| Material | Eg (eV) |
|---|---|
| Sr3BiN | 0.89 |
| trilithium nitride | 2.2 |
| C28H20F4N6 | 0.81 |
| Ca6Sb0.94Bi1.06N2 | 1.1 |
| C18H14N2O2S2 | 2.46 |
| Zn0.07Ga0.93N0.93O0.07 | 2.89 |